Laboratory data

Bi (R-3m, by magnetic susceptibility, on a single crystal) | measured | superconducting temperature 0.00053 K
LaAl3Pd2 (P6/mmm) | measured | superconducting temperature 0.8 K